Band gap
- sodium stannate (Na2SnO3): 4.2 eV
- Na2ZnSnS4: 3.1 eV
- Na3CuSnSe4: 2.07 eV
- dicalcium stannide: 0.9 eV
- Sr3Ir4Sn13: 0 eV
- Tl4SnSe4: 1.5 eV
- Cu3LiSn2O6: 2.2 eV
- PbSnS3: 1.05 eV
- K2Ag2Sn2S6: 2.43 eV
- SnIn4S8: 2.0 eV